Table 9. Band gap of some solids
Material	E_g (eV)
ZnCaOS	3.7
Ba4Hf1.056Zr2.944S12	1.88
YbS	1.0
Li4CdGe2S7	3.6